NaCdSb (Pnma, at room temperature, by ultrasonic echoes) by measurement -> transverse speed of sound 1.6 km/s
Cu (Fm-3m, fcc) by measurement -> transverse speed of sound 2.3 km/s
LiCl (Fm-3m, at 298 K) by measurement -> transverse speed of sound 3.1 km/s
Mg(HO)2 (P-3m1) by measurement -> transverse speed of sound 3.7 km/s